The band gap is 3.12 eV in NbAgSe2O7, against 1.65 eV in ThSeO. Gd2SiO5 ($E_g$ = 5.95 eV) is an insulator. CsBa2Nb3O10 is a wide-gap material. Its band gap is about 3.25 eV. LiVCuO4 exhibits a band gap of approximately 2.15 eV. It takes 2.1 eV to lift an electron across the band gap of SrTaO2N. Another example is BaMoO4, with a band gap of 4.43 eV. Going from Bi6Fe2Ti3O18 to Ba2In2Si3O10S, the band gap rises from 2.5 eV to 4.64 eV. BaO3Os is a metal ($E_g$ = 0 eV).